Band gap
- CuCo₂O₄: 1.38 eV
- Li₂CuMo₂O₈: 1.54 eV
- LiNb₃O₈: 3.71 eV
- Ag₃AsO₄: 1.55 eV
- Pb₂NbO₂(SeO₃)₂Cl: 3.67 eV
- Ca₃Ti₂O₇: 3.94 eV